formula, source, unit cell
"MnSe (P63mc, film, 47 nm)", measured, "a = 4.18 Å, c = 6.78 Å"
Fe2.85Mg0.15Si2O8 (P21/c), measured, "a = 5.8 Å, b = 4.8 Å, c = 10.2 Å"
"MnCo2Si (Fm-3m, polycrystal, 295 K)", measured, a = 5.66 Å
CrGaFe2 (Fm-3m), measured, "a = 5.82 Å, 12.3 Å³ per atom"
Hg4Pt (Im-3m), measured, "a = 6.19 Å, 23.7 Å³ per atom"
"TbNi4B (P6/mmm, powder, 300 K)", measured, "a = 4.99 Å, c = 6.95 Å"
"ErMnO3 (P63cm, 293 K)", measured, "a = 6.11 Å, c = 11.42 Å, 12.3 Å³ per atom"
"PrRuSi3 (I4mm, powder, BaNiSn3-type tetragonal, 300 K)", measured, "a = 4.21 Å, c = 9.92 Å"
ScRh (Pm-3m), measured, a = 3.21 Å
"RhSn (P213, powder)", measured, a = 5.13 Å
Na2Al2Si3H4O12 (Fdd2), measured, "a = 18.31 Å, b = 18.62 Å, c = 6.59 Å, 12.2 Å³ per atom"
"LaCo4Sb9Sn3 (Im-3, filled skutterudite, 300 K)", measured, a = 9.1 Å
"NH13ZnC4P2O6 (P-1, 130 K)", measured, 9.3 Å³ per atom
ScOsGe (P-62m), measured, a = 6.93 Å
"NiCoB (I4/mcm, nanostructure, 293 K)", measured, "a = 5.01 Å, c = 4.22 Å"
"Ba2Mn2Sb2O (P63/mmc, powder, 295 K)", measured, "a = 4.7 Å, c = 19.94 Å"
UMoC2 (Pnma), measured, "a = 5.62 Å, b = 3.25 Å, c = 10.98 Å, 12.5 Å³ per atom"
Mg2Pb (Fm-3m), measured, a = 6.82 Å
"Zn3TeO6 (C2/c, 293 K)", measured, 11.3 Å³ per atom
"CuIr2S4 (I41/amd, 10 K)", measured, "a = 6.86 Å, c = 10.03 Å, 16.9 Å³ per atom"
Na2Zn2O3 (P21/c), measured, 12.9 Å³ per atom
"Mg2Mo3O8 (P63mc, 293 K)", measured, "a = 5.76 Å, c = 9.88 Å, 10.9 Å³ per atom"
Bi12TiO20 (I23), measured, a = 10.18 Å
"Na2In2GeS6 (Cc, 293 K)", measured, 25.1 Å³ per atom